Forbidden gap
- magnesium selenide: 4.05 eV
- MgTi(NiSb)2: 0.22 eV
- magnesium molybdate: 4.97 eV
- MgZn5: 0 eV
- CeMg2Cu9: 0 eV
- Mg3Al2Si3O12: 8.7 eV